SrGeO₃ (Pm-3m) exhibits a band gap of approximately 2.7 eV.

Sr₂IrO₄ possesses a band gap of 0.62 eV.

Sr is metallic, so its band gap is 0 eV.

SrCu₂As₂ is a metal, with no band gap.

SrGa₂S₄ ($E_g$ = 4.4 eV) is a wide-gap material.

The band gap of Sr₃GeOSe₄ is 3.52 eV.